The bandgap is 0 eV for CeRh₃B₂, 2.4 eV for cerium(III) oxide, 0 eV for CeCoIn₅, 1.3 eV for CeYbS₃, 0 eV for CeCu₃Al₂ and 0.3 eV for CeOs₄P₁₂.